Silicon triboride (SiB3) has an energy gap of 2.0 eV. Co3Si is a metallic conductor, and has no energy gap. Take the energy gap of osmium disilicide to be 1.4 eV. Co(SiP)3 exhibits an energy gap of about 1.46 eV. What is the energy gap of CeCo2Si2? It has none, as it is a metal. Ta3Si is a metal (Eg = 0 eV).